NaK3Sn3Se8 exhibits a band gap of 2.2 eV. Si4Al2O2N6 possesses a band gap of 6.2 eV. MnZn(GeN2)2 is a semiconductor with a band gap of 2.6 eV. The conduction band of Ca2ZnN2 lies about 1.6 eV above its valence band.